The forbidden gap of Cd0.99Be0.01Te (1.53 eV) is narrower than that of ZnCd₂Se₃ (1.99 eV). The forbidden gap of CdGa₂Se₄ is about 2.43 eV. Cd0.245Hg0.755Te has a forbidden gap of 0.14 eV.